Laboratory data

| composition | value [eV/GPa], experimental |
|---|---|
| TlInSe2 (I4/mcm): Pressure coefficient dEg/dP of the direct band gap of TlInSe2 under hydrostatic pressure (negative means the gap narrows as pressure rises) | -0.11 |